UPt4Ir is a metallic conductor, and has no band gap. IrTi has a band gap of 0 eV. It is a metal. Take the band gap of sodium iridate (Na2IrO3) to be 0.42 eV. The band gap is 2.71 eV in InI3 (P21/c), against 0.58 eV in In0.7Ga0.3As. Strontium indium oxide has a band gap of about 3.6 eV.